Some typical values of the gap are 1.64 eV for Cs2AgSbBr6, 1.55 eV for Ag3AsO4, 0 eV for Ce(AgGe)2 and 2.19 eV for Cs2BiAgBr6.